CeRu2Ge2 is a metal ($E_g$ = 0 eV). Cerium (Ce) is a metal, with no gap. The gap of CeRhIn5 is 0 eV, as it is metallic. CeRuSi is a metal ($E_g$ = 0 eV). How wide is the gap in Ce4Si3S12? It's 2.38 eV. For CeMg2, the gap is zero. CePd5Al2 is a metal ($E_g$ = 0 eV). What is the gap of cerium vanadate? It is approximately 1.8 eV. CeRh2 has a gap of 0 eV. It is a metal. CeIrIn5 is a metallic conductor, and has no gap.